Cu2ZnSnS4 (I-4, film, kesterite, 300 K) by measurement -> work function 5.1 eV
U (Cmcm, polycrystal) by measurement -> work function 3.5 eV
SnSe (Pnma, (100) face) by measurement -> work function 4.8 eV
Be (P63/mmc) by measurement -> work function 5 eV
Si2Ni (Fm-3m, film, (111) face) by measurement -> work function 5 eV
CsSnCl3 (Pm-3m, film) by measurement -> work function 5 eV
WSe2 (P63/mmc, surface, (001) face, layered bulk crystal) by measurement -> work function 4.4 eV
CuSCN (P63mc, film, beta-CuSCN) by measurement -> work function 5 eV
Au (Fm-3m, surface, (110) face, fcc) by measurement -> work function 5.4 eV
MoS2 (P63/mmc, monolayer) by measurement -> work function 4.5 eV
TaC (Fm-3m) by measurement -> work function 4.4 eV
SnS (Pnma, (100) face) by measurement -> work function 4.5 eV